Some typical values of the band gap are 1.95 eV for CdIn₂Se₂S₂ and 1.45 eV for Cu2CdGeS0.8Se3.2.